CsCuCe2S6
Energy gap: 2.0 eV

CePtSi3
Energy gap: 0 eV